Laboratory data

LiAl(SiO3)2 (C2/c) was studied experimentally, and its elastic constant C55 equals 68.76 GPa.